Consider Zn3GaInS6, which has a bandgap of 3.26 eV.

The valence and conduction bands of In0.93Ga0.07As are separated by approximately 0.48 eV.

CePd2Ga is a metal (Eg = 0 eV).

For lithium gallium ditelluride (LiGaTe2), Eg = 2.31 eV.